Cs₄CuSb₂Cl₁₂ possesses a band gap of approximately 1.0 eV.

ErNi0.96Sb is a narrow-gap material whose band gap is 0.1 eV.

The valence and conduction bands of Sb2Se1.5Te1.5 are separated by around 0.09 eV.

E_g(Sr3.00N0.92O0.060Sb1.00) = 1.15 eV.